Table 5. Bandgap of some solids
Material	Eg (eV)
MoNiP	0
Mo8P5	0
Mo2GaC	0
Fe2Mo3O8	1.0
Bi2Mo0.94W0.06O6	2.56
dimolybdenum nitride	0
Mo6Te8	0
molybdenum (Mo)	0
Mo5Ge3	0
molybdenum diboride (MoB2)	0